ScV0.4P0.6O4 ($E_g$ = 3.61 eV) is a wide-gap material. Take the band gap of BiTaO4 to be around 2.7 eV. With a band gap of 2.7 eV, Bi2MoO6 is a semiconductor. For Sr0.97La0.03TiO3, the band gap is 3.12 eV. For Si4Al2O2N6, $E_g$ = 6.2 eV. With a band gap of about 1.65 eV, TiOBr is a semiconductor.